CaHg has a band gap of 0 eV. It is a metal. The band gap is 4.63 eV in CaAl₂S₄, against 3.46 eV in CaBi₂Nb₂O₉. Another example is Ca₅Mg₄(VO₄)₆, with a band gap of around 2.59 eV. The conduction band of CaMgSi lies approximately 0.26 eV above its valence band. Ca has no band gap: it is a metal.